Forbidden gap
- CaI2: 6.0 eV
- IrI3: 1.49 eV